With a band gap of 1.2 eV, samarium cuprate is a semiconductor.

Yttria (Y₂O₃) is an insulator. Its band gap is approximately 5.6 eV.

Beryllium orthosilicate (Be₂SiO₄) has a 8.5 eV band gap.

Chromium orthoniobate has a band gap of 2.39 eV.